Measured properties

Q: What unit cell has been measured for C7H9ClN3O3 (P-1, 100 K)?
A: 10.01 Å³ per atom.

Task: give the experimental result for Na2CdGe2S6 (Cc, 296 K).
Answer: unit cell 23.99 Å³ per atom

Q: What unit cell has been measured for K2FeCu3S4 (I4/mmm, powder, tetragonal ThCr2Si2 type, 1.7 K)?
A: a = 3.862 Å, c = 13.031 Å.

Q: What unit cell has been measured for LaCo2As2 (I4/mmm, powder, 295 K)?
A: a = 4.054 Å.

Q: What unit cell has been measured for C12H11S2Si (P21/c, 296 K)?
A: 12.21 Å³ per atom.

Q: What unit cell has been measured for RhSb (Pnma)?
A: a = 5.972 Å, b = 3.862 Å, c = 6.324 Å.

Q: What unit cell has been measured for Er6Zn23Ge (Fm-3m, 295 K)?
A: a = 12.773 Å.

Q: What unit cell has been measured for TaTe2Cl6 (P-1)?
A: 28.74 Å³ per atom.

Task: give the experimental result for SrAlGe (P-6m2).
Answer: unit cell a = 4.294 Å, c = 4.744 Å

Task: give the experimental result for Hf0.5Zr0.5Fe2 (Fd-3m).
Answer: unit cell a = 7.07 Å

Task: give the experimental result for NdSiRu (P4/nmm).
Answer: unit cell a = 4.197 Å, c = 6.807 Å, 19.98 Å³ per atom

Task: give the experimental result for TlInSe2 (I4/mcm).
Answer: unit cell a = 8.075 Å

Task: give the experimental result for Ca2H3Br (P-3m1).
Answer: unit cell a = 3.914 Å, c = 6.97 Å

Q: What unit cell has been measured for MnP (Pnma, orthorhombic, distorted NiAs type (Pbnm setting), Pbnm setting)?
A: a = 5.916 Å.

Task: give the experimental result for Dy4RhMg (F-43m).
Answer: unit cell a = 13.669 Å

Q: What unit cell has been measured for Sr2FeCuSeO3 (P4/nmm, powder, 300 K)?
A: a = 3.938 Å, c = 15.971 Å.

Q: What unit cell has been measured for NH4B(CN)4 (I41/a)?
A: c = 14.745 Å.

Q: What unit cell has been measured for CeAl3Pd2 (P6/mmm)?
A: a = 5.452 Å, c = 4.213 Å, 18.08 Å³ per atom.

Task: give the experimental result for Ti0.814Cr0.186C0.951 (Fm-3m).
Answer: unit cell a = 4.292 Å

Task: give the experimental result for KNbWO6 (Fd-3m).
Answer: unit cell a = 10.357 Å

Q: What unit cell has been measured for Cr2Te4O11 (P21/c)?
A: 14.93 Å³ per atom.

Q: What unit cell has been measured for Li0.08Ni1.01O2 (R-3m)?
A: a = 2.815 Å, c = 13.506 Å.

Q: What unit cell has been measured for K2Cu2ThS4 (C2/m)?
A: a = 14.522 Å, b = 4.026 Å, c = 7.566 Å.

Task: give the experimental result for Cu3SbSe3 (Pnma, powder).
Answer: unit cell a = 7.981 Å, b = 10.604 Å, c = 6.834 Å

Q: What unit cell has been measured for CuAs2O4 (P42/mbc)?
A: a = 8.592 Å, c = 5.573 Å, 14.69 Å³ per atom.

Q: What unit cell has been measured for NaH6C2PO3Se (P21/c, 233 K)?
A: 12.17 Å³ per atom.

Q: What unit cell has been measured for BaCo2(AsO4)2 (R-3, powder, trigonal honeycomb, hexagonal setting)?
A: a = 5.004 Å, c = 23.491 Å.

Q: What unit cell has been measured for BaWO4 (I41/a)?
A: a = 5.604 Å, c = 12.708 Å.

Q: What unit cell has been measured for SmCuMo2O8 (Pbca)?
A: a = 9.796 Å, b = 14.697 Å, c = 10.302 Å, 15.45 Å³ per atom.

Task: give the experimental result for Eu2B5Os3 (C2).
Answer: unit cell b = 4.071 Å, c = 8.001 Å

Task: give the experimental result for HgH4C4N2Cl2 (Imma, 293 K).
Answer: unit cell a = 7.167 Å, b = 7.458 Å, c = 13.136 Å, 13.50 Å³ per atom

Task: give the experimental result for TiAlPt (P63/mmc).
Answer: unit cell a = 4.393 Å, c = 5.484 Å